What is the bandgap of Y₃Co? It has none, as it is a metal. What is the bandgap of CoTa₂? It has none, as it is a metal. Ti₃Co is metallic, so its bandgap is 0 eV. Co₃Sn₂S₂ has no bandgap: it is a metal. Dicobalt boride (Co₂B) is a metal ($E_g$ = 0 eV). LuCoC₂ has no bandgap: it is a metal. KCo₂As₂ is a metallic conductor, and has no bandgap. The conduction band of cobalt chromite lies approximately 2.5 eV above its valence band. Ti₂Co is a metallic conductor, and has no bandgap. Li₂CoSnS₄ is a semiconductor with a bandgap of around 2.42 eV.